{"formula": "HfV2 (Fd-3m)", "source": "experimental", "unit cell": "a = 7.35 Å, 16.5 Å³ per atom"}
{"formula": "C14H18CoN2O5 (P1, 296 K)", "source": "experimental", "unit cell": "10.9 Å³ per atom"}
{"formula": "Li2Te (Fm-3m)", "source": "experimental", "unit cell": "a = 6.5 Å, 22.9 Å³ per atom"}
{"formula": "Rb2PbCl6 (Fm-3m)", "source": "experimental", "unit cell": "a = 10.2 Å, 29.4 Å³ per atom"}